Values from experiment

compound	band gap (experimental) [eV]
Fe2B2O5 (P-1, absorption edge from diffuse reflectance)	3.6
K2Zn3Se4 (P2/c, powder, diffuse reflectance)	3.0
SiC (P63mc, an indirect gap, less the exciton's binding energy, at 4.2 K, by photoluminescence)	3.0
Cd0.95In0.05S (P63mc, film, UV-vis absorption, 300 K)	2.5